Energy gap
- RbSnAsS5: 2.07 eV
- Rb3Sb2Br9: 2.48 eV
- RbPbPSe4: 2.07 eV
- Rb2SnBr5.5I0.5: 2.29 eV